Consider LaS3Y, which has a band gap of approximately 2.0 eV.

The band gap of LaRh2 is 0 eV, as it is metallic.

LaCuSb2 is metallic, so its band gap is 0 eV.

Sr0.97La0.03TiO3 ($E_g$ = 3.12 eV) is a wide-gap material.